As measured, Ni2Mo3N (P4132, powder) is found to have a unit cell of a = 6.634 Å.
As measured, TiTaO4 (P42/mnm) is found to have a unit cell of a = 4.709 Å.
As measured, PdF3 (R-3c) is found to have a unit cell of a = 5.009 Å, c = 14.118 Å, 12.78 Å³ per atom.
BaSnO3 (Pm-3m, film) was studied experimentally, and its unit cell equals a = 4.122 Å.